| Material | $E_g$ (eV) |
|---|---|
| SrSiN2 | 4.2 |
| ThSi2 | 0 |
| Cu2Sn0.5Si0.5S3 | 1.4 |
| YSi | 0 |
| Ge0.8Si0.2 | 0.86 |
| Si | 1.12 |
| Ca0.999Eu0.001MgSi2O6 | 7.9 |
| Co2Si | 0 |
| Zn2SiO4 | 5.4 |
| Sr3MgSi2O8 | 5.96 |